For NdFeO3, Eg = 2.06 eV. What is the band gap of AlFe? It has none, as it is a metal.